Reported measurements

According to lab measurements, C4H10N3O2S (P-1, 298 K) has a unit cell of 9.39 Å³ per atom.

According to lab measurements, FeBi2Se2Cl3O7 (P21/m, 90 K) has a unit cell of 16.77 Å³ per atom.

In the laboratory, CsAgSe4 (P212121) shows a unit cell of a = 5.855 Å, b = 9.09 Å, c = 13.885 Å.

According to lab measurements, C9H9O2 (P-1, 190 K) has a unit cell of 9.37 Å³ per atom.

According to lab measurements, Cs2Re3H3C3S4O6 (P21/c, 298 K) has a unit cell of 17.76 Å³ per atom.

In the laboratory, EuC10 (Im-3) shows a unit cell of a = 10.949 Å, 9.94 Å³ per atom.

In the laboratory, CuSbS2 (Pnma) shows a unit cell of a = 6.016 Å, b = 3.797 Å, c = 14.499 Å, 20.70 Å³ per atom.

According to lab measurements, GaH11C2S2NO10 (P-1, 100 K) has a unit cell of 9.07 Å³ per atom.

According to lab measurements, Cu5Sn2S7 (C2, 293 K) has a unit cell of 19.59 Å³ per atom.

In the laboratory, C6H10ON2S (P21/c, 308 K) shows a unit cell of 9.98 Å³ per atom.

According to lab measurements, RbAg3Te2 (C2/m) has a unit cell of 28.47 Å³ per atom.

According to lab measurements, Sr2Mn(OH)6 (P21/c, 298 K) has a unit cell of b = 6.131 Å.